Consider Cu6Si6O18, which has a band gap of 3.52 eV. Cu2Lu is metallic, so its band gap is 0 eV. What is the band gap of CuLaPbS3? It is around 1.5 eV. CuFeS2 exhibits a band gap of 0.53 eV. EuCuAs is metallic, so its band gap is 0 eV. CuNi(CN)4 is a semiconductor whose band gap is 2.7 eV. The band gap in CuBS2 amounts to 3.61 eV. NaZrCuS3 has a band gap of 1.4 eV. The accepted value for the band gap of K2Cu2ThS4 is 2.17 eV. CuAlS2 is characterized by a band gap of around 3.5 eV.